Band gap
- C10H4N4S4: 2.61 eV
- EuC4O4: 2.64 eV